Li₂BaSiSe₄ has a band gap of approximately 2.47 eV. YPd₂Si₂ is metallic, so its band gap is 0 eV. Mg₃Al₂Si₃O₁₂ has a wider band gap (8.7 eV) than magnesium silicide (Mg₂Si) (0.78 eV).